The bandgap of potassium pentadecaphosphide (1.8 eV) is narrower than that of KSrCO3F (6.36 eV).

K4Ce2Ta10O30 exhibits a bandgap of 2.3 eV.

Perchlorate of potash (E_g = 6.0 eV) is an insulator.

The accepted value for the bandgap of K2FeGe3Se8 is 1.95 eV.

Potassium tetrabromopalladate(II) (K2PdBr4) is a semiconductor whose bandgap is 1.82 eV.

The valence and conduction bands of KZrCuSe3 are separated by about 0.9 eV.

KTiAsO5's bandgap is 3.29 eV.

The accepted value for the bandgap of K0.5Bi0.5TiO3 is around 3.01 eV.

Potassium triniobate exhibits a bandgap of 3.7 eV.